The valence and conduction bands of CuPb13Sb7S24 are separated by 1.44 eV.

With an energy gap of approximately 2.67 eV, CdGa2S2Se2 is a semiconductor.

The energy gap of cadmium thiogermanate (Cd4GeS6) is around 2.52 eV.

For Sr2SnS3F2, Eg = 3.06 eV.